K₂CsSb possesses an energy gap of 1.0 eV.

For Cs3Bi1.6Sb0.4Br9, E_g = 2.52 eV.

The valence and conduction bands of Cs₄GeP₄S₁₂ are separated by around 3.1 eV.

Consider cesium lithium yttrium bromide, which has an energy gap of 5.7 eV.